The bandgap of HfS1.6Se0.4 is approximately 1.73 eV. Pb0.94Ge0.06Se has a bandgap of 0.28 eV. For K₄GeSe₄, E_g = 2.46 eV. Ga2Se1.2Te1.8 is a semiconductor. Its bandgap is 1.3 eV. Sr₃GeOSe₄ is characterized by a bandgap of 3.52 eV. The valence and conduction bands of Al₂CdSe₄ are separated by approximately 2.95 eV.